Table 4. Band gap of some solids
Material	$E_g$ (eV)
Sr2ZnO2Cl2	3.66
LaMnPO	1.0
Zn2TiO4	3.44
KTiNbO5	3.6
ScCuCa0.03O2	3.9
ZrV2O7	2.05
PbBiO2Br	2.47
SiO2	9.0
Ba3In2Cu2Se2O5	1.32
BiCoO3	1.7